With a band gap of about 0.37 eV, iron diphosphide is a narrow-gap material. How wide is the band gap in BaFe1.79Se3? It's around 0.3 eV. The valence and conduction bands of holmium orthoferrite are separated by 2.07 eV. Iron monoboride is a metal, with no band gap. How wide is the band gap in ferric oxide? It's 2.2 eV. SrFe₂P₂ is a metal, with no band gap.